What is the energy gap of Nb4AlC3? It has none, as it is a metal. Th2C3 is a metallic conductor, and has no energy gap. Ti2AlC is metallic, so its energy gap is 0 eV. C14H14N2O2 is a semiconductor. Its energy gap is about 2.5 eV.